Take the gap of Gd2Ti2O7 to be 3.5 eV. The gap in LaMg0.6667Ta0.3333O3 amounts to 4.6 eV. Rb2Ba(MoO4)2 has a 4.4 eV gap. KTaO3 (perovskite) exhibits a gap of approximately 3.57 eV.